GaV4Se8 is characterized by a bandgap of 0.17 eV.

With a bandgap of 3.85 eV, Mg3(VO4)2 is a wide-gap material.

KV3O8 is known to have a bandgap of approximately 1.91 eV.

How wide is the bandgap in ScV0.5P0.5O4? It's around 3.46 eV.

CaV2O4 exhibits a bandgap of 0.07 eV.

What is the bandgap of V2Zn3O8? It is 2.96 eV.